Values from experiment

## Mg2SiO4 (Pnma, olivine, 291 K): Ag Raman mode at 856 cm-1, 0-85 kbar
Experimental results
value: 0.285 cm-1/kbar